| Material | E_g (eV) |
|---|---|
| BaZnBO3F | 5.56 |
| ytterbium hexaboride (YbB6) | 0.3 |